{"formula": "CoH12C4S2N2O6 (P21/c, 293 K)", "source": "experimental", "unit cell": "9.2 Å³ per atom"}
{"formula": "Ni21SnB20 (Pm-3m, 100 K)", "source": "experimental", "unit cell": "a = 7.18 Å, 8.8 Å³ per atom"}
{"formula": "MnSnNi2 (Fm-3m)", "source": "experimental", "unit cell": "a = 6.05 Å"}
{"formula": "CsCNO (I4/mcm, 253 K)", "source": "experimental", "unit cell": "a = 6.52 Å, c = 7.99 Å"}